With a band gap of around 1.79 eV, CsI3 is a semiconductor. RbPb2Br4I possesses a band gap of 2.94 eV.